The band gap in Lu2Si2O7 amounts to about 7.15 eV. The band gap in Ag6HgSiSe6 amounts to 1.0 eV. The band gap of YbRh2Si2 is 0 eV, as it is metallic. NbReSi has a band gap of 0 eV. It is a metal. How wide is the band gap in Ag2SnSe3? It's approximately 0.81 eV. K4GeSe4 is a semiconductor with a band gap of about 2.46 eV.